Gap
- SrCaTa₂(NO₂)₂: 2.35 eV
- CaCd₂P₂: 1.58 eV